CoSe₂ has no bandgap: it is a metal.

The valence and conduction bands of BaBiSe₃ are separated by approximately 0.9 eV.